UCoSn has no band gap: it is a metal. AlNiU has a band gap of 0 eV. It is a metal. USi3 is a metal, with no band gap. The band gap of UPdSb is 0 eV, as it is metallic.